lead thiohypodiphosphate (Pb2P2S6)
Band gap: 2.57 eV

Pb0.8Sn0.2S
Band gap: 1.22 eV

La2PbSe4
Band gap: 1.26 eV

thallium lead triiodide (TlPbI3)
Band gap: 2.3 eV

Pb0.94Sn0.06Se0.94Te0.06
Band gap: 0.16 eV

PbGd2Te4
Band gap: 0.46 eV

RbPbCO3F
Band gap: 4.1 eV

Pb2GeSe4
Band gap: 1.42 eV

CuPbAsS3
Band gap: 1.33 eV

RbPb2Nb3O10
Band gap: 2.6 eV